Measured properties

formula, source, unit cell
Sb2MoO6 (P-1), lab-measured, 14.04 Å³ per atom
"Zn0.99Al0.01O (P63mc, doped, wurtzite (B4))", lab-measured, "a = 3.248 Å, c = 5.202 Å"
"CaFeSeO (Cmc21, powder, 295 K)", lab-measured, "a = 3.897 Å, b = 13.22 Å, c = 5.936 Å"
Tb3Cu4Si4 (Immm), lab-measured, "a = 4.121 Å, b = 6.524 Å, c = 13.68 Å, 16.72 Å³ per atom"
"Ti0.63Mg0.37N (Fm-3m, rock salt)", lab-measured, a = 4.257 Å
"NbInTe2O8 (Pca21, 298 K)", lab-measured, "a = 7.636 Å, b = 10.83 Å, c = 7.656 Å, 13.19 Å³ per atom"
"Ca0.7Sr0.3TiGeO5 (P21/c, 298 K)", lab-measured, c = 7.168 Å
CdH4CSeN (Pbca), lab-measured, "a = 6.795 Å, b = 16.721 Å, c = 7.095 Å, 12.60 Å³ per atom"